BaB2H2O5 (P2/c, 293 K) by measurement -> unit cell 9.91 Å³ per atom
GdCd3 (P63/mmc, powder) by measurement -> unit cell a = 6.623 Å, c = 4.933 Å
Li2TiMn3O8 (Fd-3m) by measurement -> unit cell a = 8.282 Å
C (R-3m) by measurement -> unit cell a = 2.46 Å, c = 33.45 Å, 14.61 Å³ per atom
C9H10NO2S (P-1, 293 K) by measurement -> unit cell 10.05 Å³ per atom
MoAs2O7 (P21/c, 293 K) by measurement -> unit cell 14.08 Å³ per atom
LiNb0.10Ta0.90O3 (R3c) by measurement -> unit cell a = 5.152 Å, c = 13.784 Å
Mg0.81Ni0.19O (Fm-3m, rock salt solid solution) by measurement -> unit cell a = 4.214 Å
RbCeS2 (R-3m, 293 K) by measurement -> unit cell a = 4.249 Å, c = 22.851 Å, 29.77 Å³ per atom
LaGa6 (P4/nbm) by measurement -> unit cell a = 6.104 Å, c = 7.705 Å
EuPtGe3 (I4mm, BaNiSn3-type tetragonal) by measurement -> unit cell a = 4.475 Å
HgI (I4/mmm) by measurement -> unit cell a = 4.92 Å, c = 11.64 Å, 35.22 Å³ per atom
CaTiSiO5 (P21/c) by measurement -> unit cell c = 7.057 Å
Sr2InTaO6 (P21/c, powder) by measurement -> unit cell a = 5.733 Å, b = 5.74 Å
Er2O2S (P-3m1, powder) by measurement -> unit cell c = 6.548 Å
Fe0.34Pd0.66 (P4/mmm) by measurement -> unit cell c = 3.78 Å
Fe0.32Ti2S4 (C2/m) by measurement -> unit cell a = 12.903 Å, b = 3.428 Å, c = 5.958 Å
Ni1.75Mn1.25Sn (Fm-3m, L2_1 Heusler, 300 K) by measurement -> unit cell a = 6.051 Å
PrMnSbO (P4/nmm, powder, 293 K) by measurement -> unit cell a = 4.188 Å
FePt3Rh (Fm-3m) by measurement -> unit cell a = 3.852 Å
H3CN2O (C2/c, 295 K) by measurement -> unit cell 7.50 Å³ per atom
Ba1.5Sr0.5MgSi2O7 (P-421m) by measurement -> unit cell a = 8.155 Å, c = 5.342 Å
Lu20Ru11 (R-3, 293 K) by measurement -> unit cell a = 12.551 Å, c = 29.73 Å, 21.81 Å³ per atom
Ge2SbInTe5 (P-3m1, 9-layer polytype) by measurement -> unit cell a = 4.202 Å, c = 17.208 Å